With a band gap of 0.61 eV, InAs0.76P0.24 is a semiconductor. CeRh2As2 is a metallic conductor, and has no band gap. For LaFe2As2, the band gap is zero. The conduction band of BaZn2As2 lies 0.23 eV above its valence band.